| Crystal | Band gap (eV) |
|---|---|
| dihydrogen monoxide | 7.4 |
| C24H56BiI9N4 | 1.58 |
| NH4H2PO4 | 6.8 |
| La(OH)SO4 | 5.18 |
| europium dihydride | 1.85 |
| Ba1.764H2.529I | 3.1 |
| C16H22Cl6F2N2Sn | 4.24 |
| Zn2BHO4 | 5.33 |
| zinc hydroxyfluoride | 3.6 |
| C5H6IN3O2 | 2.53 |